$E_g$(In0.91Ga0.09As) = 0.47 eV. Mn2Ga2S5 has a band gap of approximately 1.58 eV. What is the band gap of Mn3Ga? It has none, as it is a metal. AgAl0.2Ga0.8O2 ($E_g$ = 2.31 eV) is a semiconductor.